Laboratory data

formula, source, mean speed of sound [km/s]
"CrAgSe2 (R3m, 295 K)", experimental, 2.003